{"formula": "SiC (P63mc, 6-layer polytype, 29 K): Linear hydrostatic-pressure coefficient of the indirect band gap of 6H-SiC, dEg/dP (positive: the gap widens under compression), from the shift of the nitrogen-bound exciton line P0 up to 50 kbar at 29 K", "source": "experimental", "value [eV/Mbar]": 0.2}